SiSbTe3 (E_g = 0.6 eV) is a semiconductor.

The accepted value for the energy gap of beryllium telluride is around 2.8 eV.

For CsZnDyTe3, E_g = 2.12 eV.

Thallium indium telluride is a semiconductor. Its energy gap is approximately 0.86 eV.

The valence and conduction bands of Ba2TeO are separated by 2.93 eV.

The energy gap of Hg2TeBr3 is about 2.03 eV.